According to lab measurements, Ca2ZnSi2O7 (P-421m) has a melting point of 1700 K.